Experimental results

InSe (R3m, along c) by measurement -> static permittivity 7.8
Te (P3121, along c) by measurement -> static permittivity 54
Bi2Te3 (R-3m, rhombohedral layered (tetradymite type), in the basal plane) by measurement -> static permittivity 360
Te (P3221, along c) by measurement -> static permittivity 54